Measured properties

composition & method & value [Pt fraction x of the Pd sites] \\
\hline
Sr(GePd)2 (I4/mmm): Pt fraction x in Sr(Pd1-xPtx)2Ge2 near which the stable structure changes from body-centred tetragonal I4/mmm (at lower x) to the monoclinic LaPt2Ge2 type (at higher x) & experiment & 0.15 \\